FeP₂ exhibits a band gap of 0.37 eV.

FeSi has a 0.06 eV band gap.

The accepted value for the band gap of Gd₂FeSbO₇ is around 2.15 eV.

FeAsS is characterized by a band gap of 0.78 eV.

LiFeP₂O₇ ($E_g$ = 2.58 eV) is a semiconductor.

Take the band gap of In2FeS3.6Se0.4 to be 1.33 eV.